Nb3Sb
Bandgap: 0 eV

CsSbS6
Bandgap: 2.25 eV

Na2CuSbS3
Bandgap: 1.8 eV

Cs3Bi1.34Sb0.66Br9
Bandgap: 2.49 eV

SbSBr
Bandgap: 2.22 eV

AlSb
Bandgap: 1.6 eV

Bi1.1Sb0.9Te2S
Bandgap: 0.36 eV

La4Sb3
Bandgap: 0 eV

InSb
Bandgap: 0.17 eV

Sr2Sb2O7
Bandgap: 4.0 eV